ZnGa₆Pb₅S₁₅ is known to have a band gap of around 2.32 eV. Pb2.2Sn0.8O4 is known to have a band gap of about 2.5 eV. The band gap of Ta₃Pb is 0 eV, as it is metallic. The band gap in Pb0.6Ge0.4Se amounts to approximately 0.4 eV.